| Crystal | E_g (eV) |
|---|---|
| La0.92Bi1.08S3 | 0.98 |
| BiO2 | 2.0 |
| EuV2BiO8 | 2.64 |
| DyBi | 0 |